Rb2TiCu2S4's forbidden gap is 2.19 eV. Another example is RbEuAsS3, with a forbidden gap of around 2.0 eV. RbSmGeSe4 is a semiconductor. Its forbidden gap is around 2.2 eV. RbTiPO5 is a wide-gap material whose forbidden gap is around 3.35 eV.